The conduction band of Bi2InTaO7 lies 2.81 eV above its valence band.

For TaFe2, the energy gap is zero.

SrPt4Ge12 has no energy gap: it is a metal.

KSr4B3O9 is known to have an energy gap of 3.91 eV.

Li2SrTa2O7 has a wider energy gap (3.9 eV) than SrBiClO2 (3.5 eV).